The band gap is 3.88 eV for CsPb2Cl0.93Br4.07 and 2.72 eV for CsPbBr0.9Cl2.1.